The forbidden gap is 0.65 eV for NaSnAs, 2.42 eV for Li2CoSnS4, 0 eV for SnMo6S8 and 0 eV for Pd3Sn2.